Laboratory data

NbB2 (P6/mmm, polycrystal): Pressure slope dTc/dP of the superconducting transition temperature (onset of the resistance drop), linear fit from 0.2 to 34 GPa; negative means Tc falls under compression (2.3 K to 2.0 K) | experimental | value -0.012 K/GPa
TiAu (Pmma, polycrystal): Pressure slope dTN/dP of the antiferromagnetic Néel temperature above its maximum, from about 5 to 27 GPa of quasi-hydrostatic pressure (negative: TN falls on compression) | experimental | value -0.48 K/GPa
TiCoO3 (R-3, in the basal plane): Rise of the antiferromagnetic Néel temperature (37 K) per GPa of uniaxial compression along the b axis in the honeycomb plane, dTN/dp_b, in the zero-pressure limit; positive means compression raises TN. Obtained from measured thermal expansion and specific heat through the Ehrenfest relation, not under applied stress | experimental | value 0.3 K/GPa
TaPbSe2 (P-6m2, 295 K): Slope dTs/dP, near room temperature, of the temperature of the first-order structural transition from P-6m2 PbTaSe2 to its high-temperature/high-pressure phase under hydrostatic pressure; negative means pressure lowers the transition temperature (about 425 K at ambient pressure) | experimental | value -1400 K/GPa